Some typical values of the band gap are 1.82 eV for Cs2Sn0.5Ti0.5Br6, 7.3 eV for caesium bromide, 2.66 eV for GdBrH2 and 3.08 eV for RbSn2Br5.